SrCaTa2(NO2)2
Bandgap: 2.35 eV

SrGeOS2
Bandgap: 3.9 eV

Sr2GaSbO6
Bandgap: 3.83 eV

strontium niobium oxynitride
Bandgap: 1.8 eV

tantalum nickel sulfide (Ta2NiS5)
Bandgap: 0.27 eV

K3Ta3Si2O13
Bandgap: 4.1 eV

tantalum dioxide fluoride
Bandgap: 4.1 eV

RbTaN2
Bandgap: 2.5 eV

terbium tantalate
Bandgap: 4.0 eV

TaBe12
Bandgap: 0 eV